Some typical values of the forbidden gap are 3.85 eV for calcium selenide and 0.7 eV for RhSe3.